The valence and conduction bands of LiNb0.25Ta0.75O3 are separated by 4.18 eV.

Ta₂Ge is a metal, with no energy gap.

What is the energy gap of Ta₂Si? It has none, as it is a metal.

For Na₂Ta₄O₁₁, $E_g$ = 4.3 eV.